HfRh₃
Band gap: 0 eV

HfS0.51Se1.49
Band gap: 1.35 eV